The band gap of Au2Bi is 0 eV, as it is metallic. The band gap of KBiS2 (alloy) is about 1.23 eV. LaBiFe2O6 exhibits a band gap of 2.17 eV. BiOI is a semiconductor. Its band gap is about 1.79 eV. Consider NaBiMo1.5W0.5O8, which has a band gap of 3.13 eV. Bi2Ir is a metal ($E_g$ = 0 eV). How wide is the band gap in Bi2FeCrO6? It's 1.5 eV. For Bi12O15Cl6, $E_g$ = 2.54 eV. Another example is BiB2O4(OH), with a band gap of approximately 4.28 eV. Bi2Te1.6S1.4 has a 0.2 eV band gap.